GdPt₃Si is a metal (Eg = 0 eV). The accepted value for the bandgap of Gd₂S₃ is 2.55 eV.